Reported measurements

Measurements on YbMnGe (C2/m) yield a unit cell of a = 10.597 Å, b = 3.901 Å, c = 6.778 Å.

Measurements on YPd3 (Pm-3m) yield a unit cell of a = 4.061 Å, 16.74 Å³ per atom.

Measurements on W0.8Mo0.2B2 (P63/mmc) yield a unit cell of a = 2.991 Å, c = 13.906 Å.

By experiment, one obtains for La2SO2 (P-3m1) a unit cell of a = 4.049 Å, c = 6.939 Å.

By experiment, one obtains for C4H2N10O6 (P21/c, 150 K) a unit cell of a = 5.627 Å, b = 9.12 Å, c = 9.553 Å.

By experiment, one obtains for TiNiO3 (R-3) a unit cell of a = 5.032 Å, c = 13.792 Å, 10.08 Å³ per atom.

Measurements on Ca0.98Mn0.005Nd0.01Mo0.985W0.015O4 (I41/a, doped, scheelite-type tetragonal, 293 K) yield a unit cell of a = 5.228 Å, c = 11.433 Å.

By experiment, one obtains for Ca0.9Sr0.1TiGeO5 (P21/c, 298 K) a unit cell of a = 6.663 Å.

By experiment, one obtains for Co2N (Pnnm) a unit cell of a = 4.344 Å, b = 4.606 Å, c = 2.853 Å, 9.52 Å³ per atom.

Measurements on C8H10Br2Cl4N6O2Pd (P-1, 295 K) yield a unit cell of 13.76 Å³ per atom.

Measurements on H7C6NO2 (R-3, 293 K) yield a unit cell of a = 25.273 Å, c = 5.26 Å, 10.10 Å³ per atom.

By experiment, one obtains for YCuPb (P63mc) a unit cell of a = 4.559 Å, c = 7.333 Å.

By experiment, one obtains for TaClF8 (Pcca) a unit cell of a = 10.049 Å, b = 5.775 Å, c = 10.67 Å, 15.48 Å³ per atom.

Measurements on CaGaAu (Pnma) yield a unit cell of a = 7.282 Å, b = 4.542 Å, c = 7.733 Å, 21.31 Å³ per atom.

Measurements on SnH13C6SN3 (Pna21, 100 K) yield a unit cell of a = 13.725 Å, b = 11.018 Å, c = 6.7 Å, 10.55 Å³ per atom.

Measurements on C6H8O2N2S (P-1, 293 K) yield a unit cell of 9.99 Å³ per atom.

Measurements on Cu0.55Ag0.4InTe2 (I-42d) yield a unit cell of a = 6.268 Å, c = 12.503 Å.

By experiment, one obtains for CsGaBP2HO9 (P21/c, 295 K) a unit cell of 12.50 Å³ per atom.

By experiment, one obtains for DyAl2Pd5 (I4/mmm, polycrystal) a unit cell of a = 4.102 Å, c = 14.751 Å.

By experiment, one obtains for BaTiO3 (P4mm, tetragonal perovskite, 300 K) a unit cell of a = 3.992 Å, c = 4.038 Å.

By experiment, one obtains for Au2Pb (Fd-3m, cubic Laves phase, 300 K) a unit cell of a = 7.914 Å.

Measurements on YbCrSb3 (Pbcm, 295 K) yield a unit cell of a = 12.981 Å, b = 6.14 Å, c = 5.993 Å, 23.88 Å³ per atom.

Measurements on Pd0.96Ir0.04 (Fm-3m, film) yield a unit cell of a = 3.885 Å.

By experiment, one obtains for C4H6O4N3Cl (P21/c, 298 K) a unit cell of 10.40 Å³ per atom.

Measurements on HoMnO3 (P63cm) yield a unit cell of a = 6.141 Å, c = 11.412 Å, 12.43 Å³ per atom.

Measurements on Na2ZnC6O10N2H10S2 (P21/c, 296 K) yield a unit cell of 10.51 Å³ per atom.

Measurements on CaPdPb (P-62m) yield a unit cell of a = 7.845 Å, c = 3.883 Å, 23.00 Å³ per atom.

Measurements on As2S3 (P21/c) yield a unit cell of 23.14 Å³ per atom.

By experiment, one obtains for C3O7 (P-1) a unit cell of 13.46 Å³ per atom.

Measurements on KAu4In6 (P-6m2, 293 K) yield a unit cell of c = 4.441 Å.

Measurements on C6HBr2N3O6 (C2, 296.2 K) yield a unit cell of a = 10.404 Å, b = 8.095 Å, c = 6.319 Å.

Measurements on AgSb0.996Ce0.004Te2 (Fm-3m, doped, disordered rock salt) yield a unit cell of a = 6.066 Å.